Reported measurements

Measurements on BN (P63/mmc, in the basal plane, 295 K) yield a thermal conductivity of the isotopically enriched crystal of 585 W/(m K).